The conduction band of YNbO4 lies about 4.4 eV above its valence band. The conduction band of LiNb0.3Ta0.7O3 lies around 4.09 eV above its valence band. Nb3Ag is a metallic conductor, and has no band gap. Going from Nb3Se12I to NaAl(MoO4)2, the band gap rises from 0.2 eV to 4.5 eV. NaNbO3 possesses a band gap of 3.4 eV. The valence and conduction bands of Cs2NaInCl6 are separated by around 4.9 eV. Going from NaInS2 to NaF, the band gap rises from 2.3 eV to 11.5 eV. Bi0.5Na0.5TiO3 is known to have a band gap of approximately 3.3 eV.